Fe (Im-3m, averaged from the elastic constants by Kröner's method, at room temperature, by resonant ultrasound spectroscopy, on a single crystal) | experimental | shear modulus 82 GPa
Sm2SrAl2O7 (I4/mmm, polycrystal) | experimental | shear modulus 109 GPa
Y (P63/mmc) | experimental | shear modulus 25 GPa
CePO4 (P21/c, polycrystal) | experimental | shear modulus 58 GPa
Ti (P63/mmc, 298 K) | experimental | shear modulus 45 GPa
Cu6Sn5 (C2/c, 293 K) | experimental | shear modulus 33 GPa
V (Im-3m) | experimental | shear modulus 48 GPa
Ge (Fd-3m) | experimental | shear modulus 55 GPa
Mg(HO)2 (P-3m1) | experimental | shear modulus 33 GPa
BaZrO3 (Pm-3m) | experimental | shear modulus 103 GPa
V15Cr (Im-3m) | experimental | shear modulus 49 GPa
MgAl2O4 (Fd-3m, 294 K) | experimental | shear modulus 106 GPa
TaSi2 (P6222) | experimental | shear modulus 151 GPa
Mg3Sb1.99Te0.01 (P-3m1) | experimental | shear modulus 16 GPa
VSi2 (P6222) | experimental | shear modulus 148 GPa
TiC0.98 (Fm-3m, 300 K) | experimental | shear modulus 184 GPa
W (Im-3m, bcc alpha-W) | experimental | shear modulus 152 GPa